NaCl possesses a bandgap of around 8.7 eV. Another example is Na8Mn2(Ge2Se6)2, with a bandgap of 1.95 eV. Na2La2Ti3O10 is known to have a bandgap of around 3.5 eV. How wide is the bandgap in NaSnAsS4? It's 2.17 eV. Another example is NaCu2O2, with a bandgap of approximately 2.25 eV. NaNbO3 is characterized by a bandgap of 3.4 eV.